Measured properties

LiYbO2 (I41/amd, powder, tetragonal, stretched diamond Yb lattice, 0.27 K) by measurement -> magnetic order antiferromagnetic
CeNi4Mn (F-43m, powder, cubic MgCu4Sn-type, 17 K) by measurement -> magnetic order ferromagnetic
GdGePt (Pnma, at low temperature) by measurement -> magnetic order antiferromagnetic
MnSiN2 (Pna21, powder, wurtzite-derived anti-beta-NaFeO2 type, orthorhombic, 1.5 K) by measurement -> magnetic order antiferromagnetic